BaPrCuS₃
Energy gap: 2.1 eV

CuTe₂Cl
Energy gap: 1.2 eV

LaOCuSe
Energy gap: 2.8 eV

SrCu₂As₂
Energy gap: 0 eV